Energy gap
- Ca₂Si₅N₈: 4.96 eV
- Ca₂V₂O₇: 2.67 eV